| compound | value [1e-4 1/GPa], lab-measured |
|---|---|
| KBe2BO3F2 (R-3c, powder, 295 K): Mean linear compression coefficient of the a axis, -(da/a0)/dP, under hydrostatic (not uniaxial) pressure from 3 to 10 GPa; negative means a expands while c is compressed. Average of the R-3c and R32 forms, which agree within error | -5 |